Some typical values of the band gap are 0 eV for Fe2Ge2Yb and 1.57 eV for Ag2BaGeSe4.